AuSn is metallic, so its band gap is 0 eV. AuZn has a band gap of 0 eV. It is a metal. Tl2Au4S3 has a band gap of 1.63 eV. Ag3AuSe2 possesses a band gap of 0.9 eV. For Ag3AuTe2, Eg = 0.58 eV. What is the band gap of AuMn? It has none, as it is a metal. The band gap of Tl2Sn(AsS3)2 is 1.68 eV. Arsenic trisulfide (As2S3) is characterized by a band gap of approximately 2.5 eV. Ba2AsSbSe5 has a band gap of 1.43 eV. Ba2As1.25Sb0.75S5 is a semiconductor whose band gap is around 1.82 eV.